Ca3Ru2O7 (Cmc21, 295 K) was studied experimentally, and its unit cell equals c = 5.53 Å. As measured, H4C3N2 (Pna21, 100 K) is found to have a unit cell of a = 10.715 Å, b = 7.784 Å, c = 7.291 Å, 8.45 Å³ per atom. Cd0.8Mn0.2Se (P63mc, 295 K) was studied experimentally, and its unit cell equals a = 4.26 Å, c = 6.95 Å. As measured, C10H4O2S4 (P-1, 173 K) is found to have a unit cell of a = 7.263 Å, b = 8.219 Å, c = 9.422 Å. As measured, C6H4N3I (P21/c, 120 K) is found to have a unit cell of 12.13 Å³ per atom. As measured, EuC4O7N3H6 (P3221, 293 K) is found to have a unit cell of a = 8.674 Å, c = 9.796 Å, 10.13 Å³ per atom. Mn2PdIn (F-43m, polycrystal, 295 K) was studied experimentally, and its unit cell equals a = 6.399 Å. As measured, GaMo3 (Pm-3n, 2 K) is found to have a unit cell of a = 4.938 Å, 15.05 Å³ per atom.